The band gap of NaHfCuSe3 is 1.3 eV. For ZnCr2Se4, E_g = 1.28 eV.